The band gap of Li3CuO3 (0.88 eV) is narrower than that of Sr2Cu(ClO)2 (2.0 eV). CeInCu2 is a metallic conductor, and has no band gap. Cu3DyS3 is a semiconductor. Its band gap is 1.6 eV.